The band gap of Al0.9In1.1Se3 is around 2.3 eV. Ta2Al is a metal ($E_g$ = 0 eV). SrCo2Al9 has no band gap: it is a metal. The band gap in AgAlS2 amounts to about 3.13 eV.